Cs2SnP2Se6 (Eg = 2.06 eV) is a semiconductor. CsInSe2 has a band gap of about 2.81 eV. Cs2SnCl4.25Br1.75 is a wide-gap material. Its band gap is 3.77 eV. CsCa2Nb3O10 and caesium chloride have band gaps of 3.65 and 8.3 eV, respectively. For caesium iodide (CsI), Eg = 6.2 eV.